The band gap is 4.24 eV for C₁₆H₂₂Cl₆F₂N₂Sn, 1.6 eV for LuN, 5.1 eV for C₄H₁₀N₂O₄, 1.75 eV for Zr2.86N3.52O0.48, 1.1 eV for Ca6Sb0.94Bi1.06N2, 2.3 eV for CaSnN₂, 0.89 eV for Sr3.00N0.97O0.050Bi1.060, 2.0 eV for BC₂N, 0 eV for Ca₂InN and 1.5 eV for CuTaN₂.